| Compound | Bandgap (eV) |
|---|---|
| lithium bismuthate (LiBiO3) | 1.63 |
| Ca0.98Mg0.02TiO3 | 3.44 |
| CsPbCO3F | 4.15 |
| zinc manganese oxide | 1.7 |
| Ag2Mo3Te3O16 | 2.85 |
| distrontium cuprate (Sr2CuO3) | 1.5 |
| scandium(III) phosphate | 7.2 |
| lithium ditungstate | 4.03 |
| zirconium tungstate | 4.0 |
| nickel orthophosphate | 4.74 |